compound	value (experimental) [Å per unit z]
LiAl (Fd-3m, powder): Slope da/dz of the cubic lattice constant with the Zn fraction z on the Al sites in Li(Al1-zZnz), from a linear fit across the whole LiAl-LiZn solid solution (negative: the cell shrinks as Zn replaces Al)	-0.147